Take the band gap of Y3Fe5O12 to be 2.8 eV. The band gap in Bi2Fe4O9 amounts to approximately 2.1 eV. With a band gap of 0.35 eV, KFeS2 is a narrow-gap material. For Tm(FeGe)2, the band gap is zero. FeTe2 possesses a band gap of 0.92 eV. Al8Fe4Np has a band gap of 0 eV. It is a metal.